compound & method & value [pseudocubic unit cells] \\
\hline
SrIrO3 (Pnma, film, 14 K): Greatest thickness at which uncapped SrIrO3 films that keep the bulk's orthorhombic tilts show a clearly open energy gap in photoemission: films of 2 and 1 pseudocubic unit cells (about 0.8 and 0.4 nm) are gapped, a 3-cell film loses weight at the Fermi level, and thicker films are semimetallic & experiment & 2 \\